What is the band gap of ThGa4Co? It has none, as it is a metal. Th3As4 is known to have a band gap of around 0.43 eV. AgTh2 is a metal ($E_g$ = 0 eV). Cd0.2995Hg0.7005Te exhibits a band gap of about 0.23 eV.